Ge(SeO3)2 is known to have a band gap of 5.27 eV.

(Al0.11Ga0.89)2O3 is a wide-gap material. Its band gap is 4.88 eV.

NaInO2 is known to have a band gap of about 3.9 eV.

Consider Ag3AsO4, which has a band gap of 1.55 eV.